The forbidden gap of CeRhSn₂ is 0 eV, as it is metallic. The forbidden gap of Li₂CdSnSe₄ is around 2.2 eV.